Barium calcium tungsten oxide (Ba2CaWO6) is a wide-gap material. Its band gap is 3.6 eV. Rubidium calcium fluoride is an insulator. Its band gap is approximately 10.9 eV.